Experimental results

CO2 (Pa-3, 80 K) by measurement -> longitudinal speed of sound 2.9 km/s
CoCu2SnSSe3 (I-42m, 97% dense, 295 K) by measurement -> longitudinal speed of sound 3.7 km/s
Cu2NiHf3S8 (Fd-3m, ceramic, 95% dense, thiospinel, 298 K) by measurement -> longitudinal speed of sound 3.7 km/s
B4C (R-3m, polycrystal) by measurement -> longitudinal speed of sound 14 km/s
Cr2AlC (P63/mmc, polycrystal) by measurement -> longitudinal speed of sound 7.2 km/s
Co (P63/mmc, polycrystal) by measurement -> longitudinal speed of sound 5.7 km/s
Fe (Im-3m, polycrystal, 300 K) by measurement -> longitudinal speed of sound 5.8 km/s
V2AlC (P63/mmc, polycrystal) by measurement -> longitudinal speed of sound 8 km/s
KF (Fm-3m, 298 K) by measurement -> longitudinal speed of sound 4.6 km/s
CaCO3 (R-3c, 295 K) by measurement -> longitudinal speed of sound 6.5 km/s
KBr (Fm-3m, at 298 K) by measurement -> longitudinal speed of sound 3.1 km/s
MgO (Fm-3m, polycrystal, 99.95% dense, 295 K) by measurement -> longitudinal speed of sound 9.8 km/s